Consider Ca₂BN₂Cl, which has a band gap of around 3.99 eV.

Calcium pyrovanadate is a semiconductor whose band gap is 2.67 eV.

The accepted value for the band gap of Li₃CaMnN₃ is approximately 1.19 eV.

For Ca₂Ge₇O₁₆, Eg = 5.5 eV.

Ca₃Co₄Sn₁₃ has no band gap: it is a metal.

The valence and conduction bands of calcium monoselenide (CaSe) are separated by about 3.85 eV.